Bandgap
- Hg4K: 0 eV
- KLaTiO4: 4.09 eV